| Compound | Bandgap (eV) |
|---|---|
| Sr3V2O8 | 3.75 |
| Ca2GeGa2S6O | 3.15 |
| Li3TaO4 | 4.65 |
| Mn3TeO6 | 2.6 |
| PbSeO3 | 3.17 |
| MgWO4 | 4.06 |